formula	formation enthalpy (experimental) [kJ/mol]
Ag3Sb (Pmm2, 298.15 K)	0.84
Ag2MoO4 (Fd-3m, powder, 298.15 K)	-838
CrPb5O8 (P21/c, 298.15 K)	-1850
MgPt7 (Fm-3m, powder, 298 K)	-211
SrCe0.95Y0.05O2.975 (Pnma, doped, perovskite, 298.15 K)	-1720
CoO (Fm-3m, powder, rock salt, 298.15 K)	-238
Pu2O3 (P-3m1, 298 K)	-1660
K2Se (Fm-3m, 298 K)	-394
TiB2 (P6/mmm, 298 K)	-322
ZnCr2O4 (Fd-3m, 298 K)	-1550
TiAl (P4/mmm)	-73
MgTiO3 (R-3, powder, 298 K)	-1570